Band gap
- ZrV₂: 0 eV
- V₄O₇: 0.15 eV
- TaV₂: 0 eV
- LiMgVO₄: 3.43 eV
- BaTa₂V₂O₁₁: 2.36 eV
- BaV₂SeO₈: 2.13 eV
- VN: 0 eV
- ScV0.5P0.5O4: 3.46 eV
- V₃Sb₂: 0 eV
- HoVO₄: 3.79 eV